Table 4. Band gap of some solids
Material	E_g (eV)
CsBa2SnS4Cl	2.6
calcium copper oxychloride	2.04
chromium(III) oxychloride (CrOCl)	2.8
Pb4SCl6	2.5
Rb2ZrCl4Br2	3.78
Cs3Sb0.96Bi1.04Cl9	2.83